Consider bismuth stannate (Bi2Sn2O7), which has a band gap of 2.75 eV. $E_g$(CuTaO3) = 2.23 eV. Beryllium aluminium silicate (Be3Al2Si6O18) exhibits a band gap of about 8.9 eV. Sr4V2(Se2O7)3 is known to have a band gap of about 2.66 eV.